Reported measurements

composition & method & Sommerfeld coefficient [mJ/(mol K²)] \\
\hline
TlNi2S2 (I4/mmm, below 6 K, from the heat capacity, on a single crystal) & experiment & 30.57 \\
SmOs4Sb12 (Im-3, roughly, from 3.5 to 20 K, from the heat capacity, on many single crystals) & experiment & 880 \\
Ba5In4Bi5 (P4nc, from 3 to 7 K, from the normal state's heat capacity, on a single crystal) & experiment & 37.4 \\
ZrRe2 (P63/mmc, at low temperatures, from the heat capacity, on a polycrystal) & experiment & 12.9 \\
OsO2 (P42/mnm, roughly, from the heat capacity) & experiment & 6.1 \\
Zr2Ni (I4/mcm, at a low temperature, by calorimetry) & experiment & 18 \\
LuH2 (Fm-3m, with about 5% of lutetium metal in the powder, below 7 K, from the heat capacity, on cold-pressed powders) & experiment & 2.1 \\
Y (P63/mmc, below 4 K, by heat capacity, on metal refined by electrotransport) & experiment & 8.2 \\